K₂Cu₂GeS₄ is a semiconductor whose bandgap is around 2.3 eV.

Take the bandgap of Cu₃LuS₃ to be 1.5 eV.

For Ba₃Sc₂Cu₂S₂O₅, Eg = 3.27 eV.

Cu2ZnSn0.5Si0.5S4 (Eg = 1.7 eV) is a semiconductor.